The band gap is 3.42 eV for NaB3P2S10, 2.29 eV for Na2Ga2SnS6, 2.33 eV for Pb3.0SBr2.6I1.5, 1.5 eV for Pb5Sb8S17, 1.6 eV for Cu3DyS3 and 3.8 eV for CsYSiS4.